- CoTe2 (Pnnm, 298.15 K): heat capacity (experimental) 75.24 J/(mol K)
- MnS (Fm-3m, 298.15 K): heat capacity (experimental) 50 J/(mol K)
- Cr23C6 (Fm-3m, 298 K): heat capacity (experimental) 625.2 J/(mol K)
- InN (P63mc, 297 K): heat capacity (experimental) 38.64 J/(mol K)
- Hg2SO4 (P2/c, 298.15 K): heat capacity (experimental) 132 J/(mol K)
- Nd4Ga4O12 (Pnma, 295 K): heat capacity (experimental) 423 J/(mol K)
- CdTe (F-43m, 300 K): heat capacity (experimental) 50.64 J/(mol K)
- C4H10N2O4 (P212121, 298.15 K): heat capacity (experimental) 208 J/(mol K)
- Li (Im-3m, 298.15 K): heat capacity (experimental) 24.8 J/(mol K)
- NaI (Fm-3m, 300 K): heat capacity (experimental) 52.26 J/(mol K)
- KY(WO4)2 (C2/c, 300 K): heat capacity (experimental) 247.6 J/(mol K)
- NaReO4 (I41/a, 298.15 K): heat capacity (experimental) 116 J/(mol K)